Bandgap
- W2C: 0 eV
- HoNi2B2C: 0 eV
- C24H26N2O2S2: 2.74 eV
- CeC2: 0 eV
- GdRh3C: 0 eV
- Gd2CCl2: 0.39 eV
- Nb2SnC: 0 eV
- V2AsC: 0 eV
- ThPt2B2C: 0 eV
- CoC2(SN)2: 3.2 eV